Experimental results

[experimental] Cs2WCl6 (Fm-3m): Site-averaged W–Cl bond length in oxygen-substituted Cs2WCl6, at composition Cs2WO1.3Cl4.7 (about 22% of Cl replaced by O): value = 2.369 Å